Values from experiment

PuPd3 (Pm-3m, for Pu) by measurement -> ordered moment 0.8 μB
Sr4Fe4O11 (Cmmm, powder, orthorhombic oxygen-vacancy-ordered perovskite, for Fe) by measurement -> ordered moment 3.55 μB
RbMoPClO5 (P4/nmm, powder, for Mo, 1.5 K) by measurement -> ordered moment 0.53 μB
LaCrGe3 (P63/mmc, by neutron diffraction, for Cr) by measurement -> ordered moment 1.22 μB
LiYbF4 (I41/a, powder, for Yb, 0.05 K) by measurement -> ordered moment 1.9 μB
CeMnSbO (P4/nmm, at about 2 K, by neutron diffraction, on a powder, for Mn) by measurement -> ordered moment 3.92 μB
NdMnSi2 (Cmcm, powder, for Mn, 2 K) by measurement -> ordered moment 2.29 μB
CrSb (P63/mmc, give or take 0.13, at 1.5 K, by neutron diffraction, on a single crystal, for Cr) by measurement -> ordered moment 2.48 μB